Values from experiment

| compound | bulk modulus [GPa], measured |
|---|---|
| CuFe2S3 (Pnma, orthorhombic cubanite, 300 K) | 55 |
| CdTe (F-43m) | 42 |
| Be2SiO4 (R-3) | 213 |
| TeO2 (P43212, 303 K) | 45 |
| Mo (Im-3m) | 261 |
| Th (Fm-3m, from the elastic constants, on a single crystal) | 58 |
| RbReO4 (I41/a, powder) | 20 |
| CaMgSi2O6 (C2/c, clinopyroxene) | 113 |